Table 9. Band gap of some solids
Material	$E_g$ (eV)
CsNi2Se2	0
NiBr2	3.5
UNi2	0
NiF2	9.0
La3Ni4Si4	0
NiSc2	0
La6Ni6P17	0
LaNi12B6	0
Sr2NiTeO6	3.71
NiCl2	4.7